{"formula": "LaMnPO (P4/nmm, powder): Cell volume at 16 GPa, where the tetragonal phase turns orthorhombic, as a fraction of the ambient-pressure volume (falls from 147 to 130 cubic angstroms)", "source": "lab-measured", "value [V/V0]": 0.88}